Gap
- Cu3LiSn2O6: 2.2 eV
- Li4CdSn2S7: 2.59 eV
- Na3Sn2ClF6: 3.88 eV
- Tl2Sn2S5: 1.17 eV